Table 7. Gap of some solids
Material	$E_g$ (eV)
manganese chromite	2.5
CrFeO3	1.67